PbSbO₂Br possesses a band gap of 2.67 eV. For CaFe₄Sb₁₂, the band gap is zero. With a band gap of around 0.16 eV, magnesium silver antimonide (MgAgSb) is a narrow-gap material. EuZn₂Sb₂ (E_g = 0.45 eV) is a narrow-gap material.